Band gap
- U₃Bi₄Ni₃: 0.1 eV
- NaVO₃: 3.1 eV